The band gap is 3.5 eV for indium gallium zinc oxide, 3.3 eV for Zn₃(PS₄)₂, 0 eV for Ru₂UZn₂₀, 1.66 eV for ZnSnP₂ (chalcopyrite), 2.63 eV for CsZnErSe₃ and 1.95 eV for Ag0.5In0.5ZnS2.